For Pr2Rh3Ge5, the band gap is zero. CsZnPrTe3's band gap is about 2.12 eV. Lu0.5Pr0.5VO4's band gap is approximately 3.21 eV. The band gap in Pr4Se3O4 amounts to around 1.87 eV. PrFeO3 is known to have a band gap of approximately 1.99 eV. What is the band gap of PrFe4P12? It has none, as it is a metal.